For CaSnN2, E_g = 2.3 eV.

Take the band gap of Ca2Si to be around 0.9 eV.

What is the band gap of CaV2O4? It is around 0.07 eV.

Ca0.95Mn0.05MoO4 has a band gap of 3.76 eV.

Ca2Si5N8 is a wide-gap material. Its band gap is about 4.96 eV.

CaSi2 is metallic, so its band gap is 0 eV.